The gap of RbTaGeS5 is around 1.92 eV.

For TaCuS3, Eg = 1.24 eV.

Another example is LaTaO2N, with a gap of around 1.9 eV.

KTa0.5Nb0.5O3 is a wide-gap material. Its gap is around 3.6 eV.

NiTa2 has a gap of 0 eV. It is a metal.

TbTaO4 exhibits a gap of 4.0 eV.

Another example is BaTaO2N, with a gap of approximately 1.8 eV.

Ta3Pt is a metal (Eg = 0 eV).

The gap of Ta5Si3 is 0 eV, as it is metallic.

The accepted value for the gap of KTaO3 (perovskite) is about 3.57 eV.